E_g(BaMg3SiN4) = 4.0 eV. The band gap of LaPd2Si2 is 0 eV, as it is metallic. What is the band gap of elemental silicon (Si)? It is 1.12 eV. The band gap is 2.3 eV in osmium sesquisilicide, against 1.41 eV in Cu2.10Zn1.02Ge0.77Si0.20Se4. Cd4SiS6 (E_g = 2.75 eV) is a semiconductor.